The band gap is 3.36 eV for calcium bismuth titanate (CaBi4Ti4O15), 4.0 eV for strontium bismuth tantalate, 1.5 eV for BiAgOS, 3.1 eV for bismuth titanate, 0 eV for Ni3Bi2S2, 1.2 eV for CuBi(PSe3)2, 2.88 eV for dibismuth trimolybdenum dodecaoxide (Bi2Mo3O12), 2.05 eV for Cs3Bi2I6Br3, 0.08 eV for GdPdBi and 1.72 eV for silver tetraiodobismuthate.